SmMo6S8 has an energy gap of 0 eV. It is a metal.

Sm2Ti2O7 is characterized by an energy gap of 3.5 eV.

Sm2Te3 (Eg = 0.7 eV) is a semiconductor.

For CuSm3GeS7, Eg = 2.29 eV.